The conduction band of Cu2CdGeS3.2Se0.8 lies around 1.88 eV above its valence band. CuGe2Hf is a metal, with no band gap.